The accepted value for the forbidden gap of HoFeO₃ is about 2.07 eV. VO₂ is a semiconductor. Its forbidden gap is 0.65 eV. Consider PbSeO₃, which has a forbidden gap of 3.17 eV. It takes 3.48 eV to lift an electron across the forbidden gap of Cd(SbO₃)₂.